The bandgap is 2.95 eV for Na2Te3Mo3O16 and 3.44 eV for CaMnGe2O6.